Table 8. Band gap of some solids
Material	$E_g$ (eV)
LiLa₃GeS₇	3.02
lithium indium ditelluride	1.5
lithium indium selenide	2.86
LiTa₃(Bi₂O₇)₂	3.5